What is the forbidden gap of Fe5Si3? It has none, as it is a metal. LuCu2Si2 is a metal, with no forbidden gap. LaNi9Si4 has no forbidden gap: it is a metal. What is the forbidden gap of Cu1.93Zn0.98Si1.03Se4? It is approximately 2.22 eV.